{"formula": "ZnO (P63mc, polycrystal, 300 K): Volume per ZnO formula unit after the change from wurtzite to rocksalt: the rocksalt phase's own value at 300 K, extrapolated to zero pressure by an equation-of-state fit", "source": "measured", "value [A^3 per formula unit]": 19.66}
{"formula": "YVO4 (I41/amd, powder): Volume per formula unit with Sc on 80% of the Y sites, in YVO4 that also has 2% Bi (down from 79.9 A^3 without Sc)", "source": "measured", "value [A^3 per formula unit]": 72.8}